Values from experiment

Experiments find that TaC (Fm-3m, give or take 0.8, from the normal state's heat capacity, on a pressed powder) has a Sommerfeld coefficient of 3.1 mJ/(mol K²). Experiments find that ScGa3 (Pm-3m, below 8 K, from the heat capacity, on a single crystal) has a Sommerfeld coefficient of 7 mJ/(mol K²). Experiments find that CeRu2Si2 (I4/mmm) has a Sommerfeld coefficient of 350 mJ/(mol K²). Experiments find that USn3 (Pm-3m) has a Sommerfeld coefficient of 170 mJ/(mol K²).